How wide is the band gap in LiZnAs? It's 1.51 eV.

TiAs has a band gap of 0 eV. It is a metal.

The accepted value for the band gap of As0.19P0.81 is around 0.2 eV.

It takes 2.17 eV to lift an electron across the band gap of NaSnAsS₄.